Values from experiment

As measured, Ca0.97Ti0.52Si1.5O5 (C2/c) is found to have a unit cell of c = 6.79 Å. Pb (Fm-3m, 298 K) was studied experimentally, and its unit cell equals a = 4.95 Å, 30.3 Å³ per atom. C5H8I2N2OS (P21/c) was studied experimentally, and its unit cell equals b = 6.11 Å. As measured, CsYbCl3 (Pm-3m) is found to have a unit cell of a = 5.44 Å. CaFe0.22Co1.78Ge2 (I4/mmm) was studied experimentally, and its unit cell equals a = 4 Å, c = 10.34 Å. As measured, UIN (P4/nmm) is found to have a unit cell of c = 9.21 Å. As measured, KTiAsO5 (Pna21) is found to have a unit cell of a = 13.14 Å, b = 6.58 Å, c = 10.79 Å, 14.6 Å³ per atom. As measured, NaLiB8O13 (C2/c, 296 K) is found to have a unit cell of 11.0 Å³ per atom. As measured, SnSe1.996Cl0.004 (P-3m1) is found to have a unit cell of a = 3.81 Å, c = 6.13 Å. As measured, Li3PrBi2 (P-3m1, 200 K) is found to have a unit cell of c = 7.43 Å. As measured, SrMgNiH4 (P213, powder, cubic) is found to have a unit cell of a = 6.9 Å. CuIn0.95Zn0.05Se2 (I-42d, nanostructure) was studied experimentally, and its unit cell equals a = 5.78 Å, c = 11.57 Å. SrPbO3 (Pnma, powder, 298 K) was studied experimentally, and its unit cell equals a = 5.96 Å. TcC2NCl2O3 (Cc, 293 K) was studied experimentally, and its unit cell equals 18.7 Å³ per atom. As measured, C12H32I4N2Pb (P21/c, 173 K) is found to have a unit cell of 12.0 Å³ per atom. Nb7B6C3 (Cmmm) was studied experimentally, and its unit cell equals a = 3.13 Å, b = 33.16 Å, c = 3.24 Å, 10.5 Å³ per atom. SrPbO3 (Pnma, powder) was studied experimentally, and its unit cell equals b = 8.33 Å. As measured, LiAu3 (Pm-3m) is found to have a unit cell of a = 3.97 Å, 15.7 Å³ per atom. Yb2PdGe3 (P6/mmm) was studied experimentally, and its unit cell equals a = 8.47 Å, c = 4.07 Å. AsS (P21/c, 293 K) was studied experimentally, and its unit cell equals 24.9 Å³ per atom. As measured, CeNiGe3 (Cmmm, powder, SmNiGe3-type orthorhombic, 5.5 K) is found to have a unit cell of a = 21.74 Å, b = 4.12 Å. As measured, CoC5O2N7H5 (P21/c, 293 K) is found to have a unit cell of 10.5 Å³ per atom. As measured, AlTlO2 (R-3m) is found to have a unit cell of a = 5.43 Å, c = 14 Å, 14.9 Å³ per atom. Cs11O3 (P21/c) was studied experimentally, and its unit cell equals 68.6 Å³ per atom.